{"formula": "Cu (Fm-3m, polycrystal): Slope of the cubic lattice constant of fcc Cu with substitutional In content, from a linear fit over 0 to 7.5 at.% In (positive means the lattice expands)", "source": "experimental", "value [nm per at.% In]": 0.00097}